Cs2SnCl5.6Br0.4
Band gap: 3.87 eV

CsPbBr2Cl
Band gap: 2.57 eV

gadolinium sesquichloride
Band gap: 0.85 eV

tungsten dioxydichloride (WO2Cl2)
Band gap: 2.8 eV